Reported measurements

- InAs (F-43m, film): Slope of the InAs-like zone-centre TO phonon frequency with Sb fraction x in relaxed InAs1-xSbx, for x up to 0.23; negative means the mode softens as Sb replaces As: value (lab-measured) -27 cm-1 per unit x